Values from experiment

As measured, PbSe0.5Te0.5 (Fm-3m, optical gap, 300 K) is found to have a band gap of 0.3 eV.
As measured, Ga1.966Sn0.034O3 (C2/m, film, transmittance and reflectance) is found to have a band gap of 4.76 eV.